The band-gap energy is 1.73 eV for Ag2SrGeS4, 0 eV for iron digermanide, 2.28 eV for CsBiGeS4, 0 eV for zirconium monogermanide, 2.11 eV for Cu0.735Ga0.71Ge0.285S2 and 2.29 eV for Cu0.635Ga0.62Ge0.375S2.